What is the gap of GaS0.37Se0.63? It is 2.24 eV. Tl2SiSe3's gap is 2.1 eV. For bismuth(III) selenide, the gap is 0.27 eV. Pb2Se2O7 is a wide-gap material with a gap of 3.49 eV. Tl2In2SeS3 possesses a gap of 2.19 eV. E_g(LaS0.108Se0.892F) = 2.23 eV.